Energy gap
- C₁₆H₂₄Cl₄CuN₂: 2.53 eV
- Cu₃N: 1.75 eV